Ni0.3333TiS2 is a metal (Eg = 0 eV).

Mo6S8Tb is metallic, so its band gap is 0 eV.

The conduction band of bismuth disulfide lies 1.1 eV above its valence band.

With a band gap of 0.93 eV, SnSe0.87S0.1I0.03 is a semiconductor.

Nickel thiogallate (NiGa2S4) possesses a band gap of 1.5 eV.

The conduction band of Li2BaSnS4 lies 3.07 eV above its valence band.